compound, source, unit cell
"KHoF4 (P31, 293 K)", experimental, "a = 14.19 Å, c = 10.2 Å, 16.47 Å³ per atom"
Fe2CuGe2 (Pmma), experimental, "a = 4.978 Å, b = 3.97 Å, c = 6.777 Å, 13.39 Å³ per atom"
"NaRhF6 (R-3, powder)", experimental, "a = 5.24 Å, c = 14.62 Å"
"H8C5SN4O (P21/c, 293 K)", experimental, 10.23 Å³ per atom
"KPH2O2 (C2/c, 296 K)", experimental, 14.32 Å³ per atom
"UFeC2 (P4/nmm, tetragonal ScCoC2 type)", experimental, "a = 3.524 Å, c = 7.42 Å"
"Ti2InC (P63/mmc, polycrystal)", experimental, "a = 3.134 Å, c = 14.077 Å"
"C31H16Br2N9 (P-1, 293 K)", experimental, 12.22 Å³ per atom
"Tl2Hg3Se4 (C2/c, 293 K)", experimental, 27.26 Å³ per atom
"Yb0.06Co4Sb11.6Sn0.4 (Im-3, filled skutterudite, 298 K)", experimental, a = 9.05 Å
"Zn2PN3 (Cmc21, powder)", experimental, "a = 9.378 Å, b = 5.477 Å, c = 4.924 Å"
Rb2Hg2PdBr8 (C2/m), experimental, c = 10.244 Å
"Mo2GaC (P63/mmc, powder)", experimental, "a = 3.01 Å, c = 13.18 Å"
"CdSe (P63mc, film)", experimental, "a = 4.29 Å, c = 7.03 Å"
CsCa0.98Tm0.02Br1.5I1.5 (Pm-3m), experimental, a = 5.908 Å
"C8H6F8IN (P-1, 200 K)", experimental, 12.42 Å³ per atom
Na2Ca3Si6O16 (P-1), experimental, 12.95 Å³ per atom
"La2MgTiO6 (P21/c, powder)", experimental, a = 5.564 Å
"MoTe2 (P21/m, powder, 1T' monoclinic, monoclinic setting, 300 K)", experimental, "a = 6.328 Å, b = 3.477 Å"
PrP (Fm-3m), experimental, "a = 5.908 Å, 25.78 Å³ per atom"
"ZnC4S4N2O8F12 (P21/c, 153 K)", experimental, 13.41 Å³ per atom
W0.6Ir0.4B2 (P63/mmc), experimental, "a = 2.926 Å, c = 7.54 Å"
Fe0.96Pt4.04 (Fm-3m), experimental, a = 3.871 Å
"Sr3Sn0.96Bi2.04Se8 (Pnma, orthorhombic Sr3GeSb2Se8-type, Pnma setting, 273 K)", experimental, "a = 12.975 Å, b = 4.235 Å, c = 29.092 Å"
PbSe (Fm-3m), experimental, "a = 6.14 Å, 28.93 Å³ per atom"
Mn7Pb3O15 (Cmc21), experimental, "a = 17.28 Å, b = 9.98 Å, c = 13.55 Å, 11.68 Å³ per atom"
Nb0.9Ta0.1Se2 (P63/mmc), experimental, a = 3.436 Å
Al1.99Fe0.01SiO5 (P-1), experimental, "a = 7.115 Å, b = 7.841 Å, c = 5.573 Å"
ZnS (P63mc), experimental, "a = 3.824 Å, c = 31.2 Å, 19.76 Å³ per atom"
Hg2SO4 (P2/c), experimental, 16.61 Å³ per atom
"MnP2H6C2O6 (P-1, 298 K)", experimental, 9.61 Å³ per atom
"Sr2ZnTeO6 (C2/m, powder)", experimental, c = 5.653 Å